The band-gap energy is 4.2 eV for Sr2InSbO6, 1.6 eV for Ag5SbS4, 0.9 eV for KSb and 2.4 eV for AgSbO3 (ilmenite).